Gallium monoarsenide possesses a forbidden gap of 1.42 eV. Strontium gallate (SrGa2O4) possesses a forbidden gap of approximately 4.7 eV. Mo2GaC is a metal, with no forbidden gap. For EuCu3Fe4O12, the forbidden gap is about 0.12 eV. Another example is copper iron sulfide (CuFeS2), with a forbidden gap of 0.53 eV. K0.8Fe1.6Se2 has a forbidden gap of around 0.5 eV. LaFe0.5Mo0.5O3 has a forbidden gap of around 2.03 eV. For iron(II) niobate, Eg = 2.08 eV. The accepted value for the forbidden gap of LuFe2O4 is 0.5 eV. What is the forbidden gap of Lu(FeGe)2? It has none, as it is a metal.